Na2SrGeS4 is characterized by a band gap of approximately 3.8 eV. Na6ZnS4 is characterized by a band gap of 3.47 eV. Take the band gap of Na3C3N3O3 to be 5.06 eV. What is the band gap of NaHfCuS3? It is 1.5 eV. The accepted value for the band gap of Na2Zn2S3 is around 3.6 eV. The conduction band of NaTePO5 lies 3.83 eV above its valence band. How wide is the band gap in NaSnAs? It's approximately 0.65 eV. Na2MoO4 exhibits a band gap of 4.57 eV. For Na0.3K0.7Ag2PS4, the band gap is 2.89 eV. The band gap of NaCl is about 8.7 eV.